Zn3Ga2Te6 has a wider bandgap (1.53 eV) than lithium indium telluride (1.5 eV).